Scandium arsenide (ScAs) has no band gap: it is a metal. Sc6FeTe2 is a metal (E_g = 0 eV).